Experiments find that Li0.8Zn0.2Ge1.8Ga0.2N3 (Cmc21, diffuse reflectance) has a band gap of 3.54 eV. Experiments find that Cu2GeS3 (Cc, powder, quantum-efficiency edge, 295 K) has a band gap of 1.65 eV.